{"formula": "SiO2 (C2/c)", "source": "lab-measured", "elastic constant C46 [GPa]": 9.9}
{"formula": "Gd2SiO5 (P21/c)", "source": "lab-measured", "elastic constant C46 [GPa]": 6.6}